The bandgap in HgIBr amounts to around 2.7 eV. How wide is the bandgap in Cs₂TiBr₆? It's 1.8 eV. For Pb3.0SBr2.6I1.5, the bandgap is approximately 2.33 eV. For CsPbBr0.3Cl2.7, Eg = 2.86 eV. K₂TeBr₆'s bandgap is around 2.17 eV. For SbSeBr, Eg = 1.84 eV. The conduction band of Cs₃Bi₂Br₉ lies 2.54 eV above its valence band. CsSnBr2.01Cl0.99 has a 2.1 eV bandgap. Eg(KBr) = 7.4 eV. Cu₆PS₅Br is characterized by a bandgap of 2.2 eV.